Table 9. Bandgap of some solids
Material	$E_g$ (eV)
(Al0.11Ga0.89)2O3	4.88
Ta3Al	0
LiAl	0
AgAlS2	3.13
SrAl12O19	7.6
Al4SiC4	2.5